For PdSe₂, the band gap is 0.4 eV. With a band gap of around 2.42 eV, SrHgGeSe₄ is a semiconductor. TlSbP₂Se₆ possesses a band gap of 1.68 eV. It takes approximately 0.94 eV to lift an electron across the band gap of Sn₄Se₃S.